Some typical values of the band gap are 1.28 eV for Ge2SeS, 2.7 eV for BaSF, 2.0 eV for LaS3Y and 2.38 eV for Li2SnS3.